CaHg3 has no bandgap: it is a metal.

For CaTl3, the bandgap is zero.

Calcium (Ca) is metallic, so its bandgap is 0 eV.

Ca2FeOsO6 is a semiconductor with a bandgap of about 1.2 eV.